| Crystal | Band gap (eV) |
|---|---|
| AgBiI4 | 1.72 |
| Ag2BaGeSe4 | 1.57 |